What is the band gap of Na₂Ga₂GeS₆? It is about 3.29 eV.

With a band gap of around 3.47 eV, Na₆ZnS₄ is a wide-gap material.

Going from BC₂N to CaSnN₂, the band gap rises from 2.0 eV to 2.3 eV.

For Zr₃N₄ (I-43d), $E_g$ = 1.6 eV.

It takes 6.6 eV to lift an electron across the band gap of BaSi₂O₂N₂.

What is the band gap of VN? It has none, as it is a metal.

MnGeN₂ exhibits a band gap of about 2.5 eV.

$E_g$(Mg0.375Mn0.625GeN2) = 2.7 eV.

How wide is the band gap in SrNbO₂N? It's about 1.8 eV.